For Nb5Se4, the band gap is zero.

With a band gap of 3.8 eV, Lu3NbO7 is a wide-gap material.